What is the energy gap of CuAl0.5Ga0.5Se2? It is 2.21 eV. Take the energy gap of KCuCe₂S₆ to be 1.8 eV. Cu₂WO₄ is a semiconductor. Its energy gap is about 1.97 eV. How wide is the energy gap in CuInGeSe₄? It's approximately 1.26 eV.